It takes approximately 0.91 eV to lift an electron across the bandgap of SnS0.3Se0.7.

For CuSSe, the bandgap is zero.

Sr2GeSe4 is known to have a bandgap of 2.0 eV.

KCeSe4 has a 1.59 eV bandgap.

Gd2SnSe5 is characterized by a bandgap of 1.7 eV.

It takes approximately 2.0 eV to lift an electron across the bandgap of Li2ZnSnSe4.